Table 7. Energy gap of some solids
Material	E_g (eV)
Pd₂YSn	0
Pb0.8Sn0.2S	1.22